Experimental results

| compound | unit cell, lab-measured |
|---|---|
| ZnH22C2S2N2O14 (P21/c, 293 K) | 8.72 Å³ per atom |
| Fe4CoPB2 (I4/mcm) | a = 5.452 Å, c = 10.358 Å |
| C13H13N5O3 (Pbcm, 150 K) | a = 7.918 Å, b = 13.026 Å, c = 13.5 Å |
| YNi2B2C (I4/mmm, body-centred tetragonal) | c = 10.53 Å |
| FeHO2 (Pnma, 295 K) | a = 9.956 Å, b = 3.021 Å, c = 4.608 Å |
| CoPS3 (C2/m, monoclinic C2/m) | a = 5.844 Å, b = 10.127 Å, c = 6.562 Å |
| CaV3O7 (Pnma, 206 K) | a = 10.427 Å, b = 10.37 Å, c = 5.29 Å, 13.00 Å³ per atom |
| Na2Ti2As2O (I4/mmm) | a = 4.07 Å, c = 15.288 Å |
| TbSiPt (Pnma) | a = 7.013 Å, b = 4.271 Å, c = 7.402 Å, 18.48 Å³ per atom |
| CePdMg (P-62m) | a = 7.651 Å, c = 4.103 Å |
| CaBrF (P4/nmm) | a = 3.883 Å, c = 8.05 Å |
| C7H9NO6S (P-1, 293 K) | 9.66 Å³ per atom |
| Sr2ScBiO6 (P21/c, powder) | a = 5.785 Å, b = 5.785 Å |
| NdRu4P12 (Im-3) | a = 8.036 Å |
| MgH4C2O6 (Fddd, 290 K) | a = 5.394 Å, b = 12.691 Å, c = 15.399 Å, 10.14 Å³ per atom |
| DyInPt (P-62m) | a = 7.58 Å, c = 3.85 Å, 21.29 Å³ per atom |
| Tb2Pd1.25Ge2.75 (P6/mmm) | a = 4.229 Å, c = 3.943 Å |
| BaLaTiFeO6 (Pm-3m) | a = 3.959 Å |
| FeCo (Pm-3m) | a = 2.856 Å |
| CuAgO2 (R-3m) | a = 3.039 Å, c = 18.59 Å, 12.39 Å³ per atom |
| BaSiO3 (P212121) | a = 4.58 Å, b = 5.611 Å, c = 12.431 Å |
| BaBiO3 (C2/m, powder) | c = 6.186 Å |
| EuAu3In3 (Pmmn) | b = 7.681 Å |
| NaGeAu (Imm2) | a = 4.422 Å, b = 7.238 Å, c = 7.531 Å, 20.09 Å³ per atom |